The accepted value for the bandgap of Be₃Al₂Si₆O₁₈ is 8.9 eV.

For Ti₃AlC₂, the bandgap is zero.

AgAl0.2Ga0.8O2 possesses a bandgap of 2.31 eV.

Al0.8Ga0.2Sb is known to have a bandgap of 1.49 eV.